Values from experiment

formula	unit cell (experimental)
Ti2Ni2In (P42/mnm, powder)	a = 6.94 Å, c = 6.23 Å
VAsO5 (P21/c, 298 K)	a = 6.33 Å, b = 8.28 Å
K7TaS6O24 (R-3)	a = 14.97 Å, c = 9.28 Å, 15.8 Å³ per atom
BiAuBr6 (P-1)	31.3 Å³ per atom
MnSe2 (Pa-3)	a = 6.43 Å
LiZnFeF6 (P42/mnm)	c = 9.15 Å
C18H4Ba12In (Im-3, 173 K)	a = 11.14 Å, 19.8 Å³ per atom
Zn5O12 (C2/c, 298 K)	15.2 Å³ per atom